CrSbSe3 possesses a bandgap of about 0.7 eV. How wide is the bandgap in K3Sb (α)? It's around 1.1 eV. The bandgap of BaFe4Sb12 is 0 eV, as it is metallic. E_g(RuSb2Te) = 1.2 eV. Ca6As1.01Sb0.99N2 is known to have a bandgap of 1.5 eV. For RuSbTe, the bandgap is 0.5 eV.